For YOs4P12, the band gap is zero.

What is the band gap of cesium lithium yttrium chloride (Cs2LiYCl6)? It is 7.5 eV.

YCuTe2 has a band gap of 0.6 eV.

Yttrium hypocarbide (Y2C) is a metal (Eg = 0 eV).